Reported measurements

Measurements on C7H6CuIN4 (C2, 200 K) yield a unit cell of 12.37 Å³ per atom.

By experiment, one obtains for C4H10O3N14 (P-1, 236 K) a unit cell of 9.37 Å³ per atom.